The valence and conduction bands of Cu3Cd2In3S8 are separated by approximately 1.43 eV. The band gap of AgInGeSe4 is 1.58 eV. The valence and conduction bands of InSe are separated by 1.25 eV. U2RhIn8 is a metal (Eg = 0 eV). CeNiIn4 is a metal, with no band gap. In2S3 has a band gap of 2.0 eV. How wide is the band gap in InS? It's about 1.9 eV. The band gap in Hg3In2Te6 amounts to 0.72 eV. For Tl0.9In0.9Sn0.1Se2, the band gap is around 1.66 eV. In6S7 is known to have a band gap of 0.64 eV.